Values from experiment

## C12H11NO2 (P-1, 293 K)
Experimental results
unit cell: 9.49 Å³ per atom

## LaTiNO2 (Imma, 300 K)
Experimental results
unit cell: a = 5.572 Å, b = 7.875 Å, c = 5.603 Å

## ZrB2 (P6/mmm)
Experimental results
unit cell: a = 3.169 Å, c = 3.53 Å

## Cs2AgBiCl6 (Fm-3m, powder)
Experimental results
unit cell: a = 10.775 Å

## YNiPb (Pnma, powder)
Experimental results
unit cell: a = 7.15 Å, b = 4.513 Å, c = 7.752 Å

## InOF (Fddd)
Experimental results
unit cell: a = 7.039 Å, b = 8.356 Å, c = 10.186 Å, 12.48 Å³ per atom

## Tl2HgSnSe4 (I-42m)
Experimental results
unit cell: a = 8.041 Å, c = 6.885 Å

## CoH4C6N2Cl2 (Pnma, 298 K)
Experimental results
unit cell: a = 16.086 Å, b = 3.587 Å, c = 14.191 Å, 13.65 Å³ per atom

## MgNi2Sn (Fm-3m)
Experimental results
unit cell: a = 6.097 Å, 14.17 Å³ per atom

## Cs4U2V2O13 (Pmmn)
Experimental results
unit cell: a = 8.483 Å, b = 13.426 Å, c = 7.137 Å, 19.35 Å³ per atom

## KNaTe (Pnma, powder)
Experimental results
unit cell: a = 8.521 Å

## Sr2CuO3 (Immm, orthorhombic, linear Cu-O chains)
Experimental results
unit cell: a = 12.709 Å, b = 3.914 Å, c = 3.499 Å

## CeO2 (Fm-3m, nanostructure)
Experimental results
unit cell: a = 5.419 Å

## KHF2 (I4/mcm)
Experimental results
unit cell: a = 5.67 Å, c = 6.81 Å, 13.68 Å³ per atom

## NdInAg2 (Fm-3m)
Experimental results
unit cell: a = 7.044 Å, 21.84 Å³ per atom

## Cu3Sb0.88Ge0.12Se4 (I-42m, 97.5% dense)
Experimental results
unit cell: a = 5.645 Å, c = 11.242 Å

## Pr2Rh3Ge5 (Ibam, powder, U2Co3Si5-type orthorhombic)
Experimental results
unit cell: a = 10.078 Å, b = 12.091 Å, c = 5.978 Å

## BaCoS2 (Cmme)
Experimental results
unit cell: a = 6.441 Å, b = 6.49 Å, c = 8.937 Å, 23.35 Å³ per atom

## Eu0.8Ca0.2CoO2.90 (Pnma, 295 K)
Experimental results
unit cell: a = 5.361 Å, b = 7.475 Å, c = 5.269 Å

## HoSi2Ru2 (I4/mmm)
Experimental results
unit cell: a = 4.148 Å, c = 9.516 Å, 16.37 Å³ per atom

## Ba2CuSi2O6Cl2 (Cmce, orthorhombic Cmca, Cmca setting, 300 K)
Experimental results
unit cell: a = 13.892 Å, b = 13.856 Å, c = 19.604 Å

## LaZn (Pm-3m)
Experimental results
unit cell: a = 3.759 Å, 26.56 Å³ per atom

## YP (Fm-3m)
Experimental results
unit cell: a = 5.662 Å, 22.69 Å³ per atom

## SrPO3F (P21/c, powder, 293 K)
Experimental results
unit cell: a = 6.717 Å, b = 7.118 Å, c = 8.67 Å

## KNdSe2 (R-3m, 300 K)
Experimental results
unit cell: c = 22.793 Å

## NbO (Pm-3m, vacancy-ordered rocksalt (Nb3O3))
Experimental results
unit cell: a = 4.21 Å

## Fe2Pt3 (Fm-3m)
Experimental results
unit cell: a = 3.854 Å

## MoO3 (Pnma)
Experimental results
unit cell: a = 13.94 Å, b = 3.66 Å, c = 3.92 Å, 12.50 Å³ per atom

## K2Sb4S7 (C2/c)
Experimental results
unit cell: 27.20 Å³ per atom

## Mg2Sn0.97Ge0.03O4 (Fd-3m)
Experimental results
unit cell: a = 8.641 Å

## K2SiF6 (Fm-3m)
Experimental results
unit cell: a = 8.142 Å

## Tm2TiAl3 (R-3m, powder, 295 K)
Experimental results
unit cell: a = 5.596 Å